Measurements on K2MoO4 (C2/m, by magic-angle-spinning NMR, on a powder, for Mo) yield a field gradient asymmetry of 0.65.
Measurements on SbF3 (Ama2, at 298 K, by nuclear quadrupole resonance, for Sb) yield a field gradient asymmetry of 0.052.